{"formula": "Cu (Fm-3m): Intrinsic stacking-fault energy of pure fcc Cu (0 at.% Al), the reference point of a series in which it falls as Al replaces Cu; absolute value, positive means the fault costs energy", "source": "lab-measured", "value [mJ/m2]": 43}